Measured properties

Task: give the experimental result for CaS (Fm-3m, roughly, an indirect gap between Γ and X, at an unstated temperature).
Answer: band gap 4.43 eV

Q: What band gap has been measured for Sb2Se3 (Pnma, film, orthorhombic, quasi-1D ribbons, external quantum efficiency)?
A: 1.3 eV.

Q: What band gap has been measured for B0.08Ga0.92As (F-43m, film, photothermal deflection spectroscopy)?
A: 1.36 eV.

Q: What band gap has been measured for Si (Fd-3m, diamond cubic, literature experimental gap versus temperature, 0 K)?
A: 1.17 eV.

Task: give the experimental result for Cd(YbS2)2 (Fd-3m, powder, optical, 300 K).
Answer: band gap 2.4 eV

Q: What band gap has been measured for CdGa2S4 (I-4)?
A: 3.44 eV.

Task: give the experimental result for BaGa4Se7 (Pc, 80 K).
Answer: band gap 2.91 eV

Task: give the experimental result for TiSe2 (P-3c1, film, 1 layer, ARPES, 10 K).
Answer: band gap 0.15 eV

Q: What band gap has been measured for BP (F-43m, powder, optical spectroscopy)?
A: 2.2 eV.

Task: give the experimental result for CuInTe2 (I-42d, polycrystal, diffuse reflectance, 295 K).
Answer: band gap 0.93 eV

Task: give the experimental result for Hg3S2Cl2 (Pm-3n, powder, diffuse reflectance, 295 K).
Answer: band gap 2.56 eV

Task: give the experimental result for Ba2CoO2Ag2Se2 (I4/mmm, optical).
Answer: band gap 1.49 eV

Q: What band gap has been measured for WO3 (P21/c, nanostructure, UV-visible absorbance)?
A: 2.65 eV.

Q: What band gap has been measured for Ba5Ta4O15 (P-3m1, powder, diffuse reflectance)?
A: 4.5 eV.

Task: give the experimental result for Bi2Zr2O7 (Fm-3m, diffuse reflectance).
Answer: band gap 2.6 eV

Q: What band gap has been measured for Ba2TaBiO6 (R-3, film, 40 nm, optical absorption)?
A: 3.2 eV.